ZrMo2 is metallic, so its band gap is 0 eV. Zr5Sb3 has no band gap: it is a metal. Zr3N4 (I-43d) has a 1.6 eV band gap. It takes 1.75 eV to lift an electron across the band gap of Zr2.86N3.52O0.48. ZrSiO4 is an insulator with a band gap of 6.5 eV. Zr4Al3 is metallic, so its band gap is 0 eV. Ni21Zr8 has no band gap: it is a metal. The band gap of Ti0.75Zr0.25 is 0 eV, as it is metallic. How wide is the band gap in Li0.02Mg0.99Zr0.99N2? It's about 2.0 eV. Sr2Ni0.6Zn0.4TeO6 has a band gap of 3.8 eV.